Laboratory data

SrTiO3 (I4/mcm, doped, tetragonal perovskite) by measurement -> electron mass 1.8 m_e
Bi2Se3 (R-3m, in the basal plane, 10 K) by measurement -> electron mass 0.145 m_e
PbSe (Fm-3m, transverse, 4.2 K) by measurement -> electron mass 0.031 m_e
Cd(GaS2)2 (I-4, along c, 10 K) by measurement -> electron mass 0.21 m_e